For YbIn₅Co, the bandgap is zero. Zn₅In₂S₈ is a semiconductor whose bandgap is 2.84 eV. The valence and conduction bands of SnIn₄S₈ are separated by approximately 2.0 eV. How wide is the bandgap in Na₃In₂P₃? It's about 1.27 eV. The valence and conduction bands of Hg₇InS₆Cl₅ are separated by 2.54 eV. It takes 1.35 eV to lift an electron across the bandgap of In₂Se₃ (R3m). InHg is metallic, so its bandgap is 0 eV. NaInS1.5Se0.5 possesses a bandgap of approximately 2.89 eV. CeNiIn₄ is a metallic conductor, and has no bandgap. The bandgap of Ce₃In is 0 eV, as it is metallic.